SrB4O7 has a 10.33 eV bandgap.

YB2 is a metal, with no bandgap.

What is the bandgap of MoB? It has none, as it is a metal.

BAs is characterized by a bandgap of around 1.82 eV.